Laboratory data

- EuPdGa3 (Cmcm, by Mössbauer spectroscopy): lanthanide valence (lab-measured) 2
- YbB12 (Fm-3m, roughly, by hard x-ray photoemission): lanthanide valence (lab-measured) 2.9
- YbPd2Si2 (I4/mmm, falling by 0.06 on cooling to 20 K, by x-ray spectroscopy): lanthanide valence (lab-measured) 2.94
- GdNi (Cmcm, at 25 K, by x-ray absorption, on a polycrystal): lanthanide valence (lab-measured) 3
- EuMn2P2 (P-3m1, at a low temperature, by Mössbauer spectroscopy, on single crystals): lanthanide valence (lab-measured) 2